Some typical values of the band gap are 0 eV for gold, 0 eV for U3Au3Sn4, 0 eV for Au5Sn, 0 eV for V3Au, 0 eV for AuPb2 and 1.93 eV for KPAuSe3.